LaNi9Si4 has a bandgap of 0 eV. It is a metal.

It takes around 1.69 eV to lift an electron across the bandgap of Cu2PbSiS4.

Pt2Si2Y is a metal, with no bandgap.

Magnesium silicon nitride possesses a bandgap of 5.6 eV.

For zirconium silicon sulfide, the bandgap is zero.

Cadmium silicon phosphide is known to have a bandgap of around 2.2 eV.